Another example is Cu0.75Ag0.2InTe2, with a band gap of around 0.93 eV. SnIn4S8 is a semiconductor with a band gap of about 2.0 eV. With a band gap of around 2.81 eV, CsInSe2 is a semiconductor. BaIn2Se4 and BaSrInO3F have band gaps of 2.62 and 4.08 eV, respectively. CePd2In is a metal (E_g = 0 eV). The accepted value for the band gap of Ba2BiInS5 is 1.55 eV. It takes 1.4 eV to lift an electron across the band gap of ZnIn2Te4. In6S7 is a semiconductor. Its band gap is 0.64 eV. Na3In2P3 (E_g = 1.27 eV) is a semiconductor.